Experimental results

composition & method & standard entropy [J/(mol K)] \\
\hline
BHO2 (Pnma, powder, 298 K) & experiment & 51.48 \\
SrMoO4 (I41/a, 298.15 K) & experiment & 136.6 \\
YPO4 (I41/amd, 298.15 K) & experiment & 93.84 \\
HfCl4 (P2/c, 298.15 K) & experiment & 190.8 \\
CrCl3 (C2/m, 298.15 K) & experiment & 123 \\
ZnO (P63mc, 298.15 K) & experiment & 43.2 \\
Sm2O3 (C2/m, 298.15 K) & experiment & 151 \\
MnO2 (P42/mnm, 298.15 K) & experiment & 52.74 \\
V3Te4 (C2/m, 298.15 K) & experiment & 270 \\
NdFeO3 (Pnma, 298.15 K) & experiment & 123.9 \\
NdAlO3 (R-3c, 298.15 K) & experiment & 99.3 \\
KI (Fm-3m, 298.15 K) & experiment & 106.3 \\
MgO (Fm-3m, 298.15 K) & experiment & 27 \\
KTcO4 (I41/a, 298.15 K) & experiment & 164.8 \\
C6Cl6 (P21/c, 298 K) & experiment & 260.2 \\
LuPO4 (I41/amd, 298.15 K) & experiment & 99.72 \\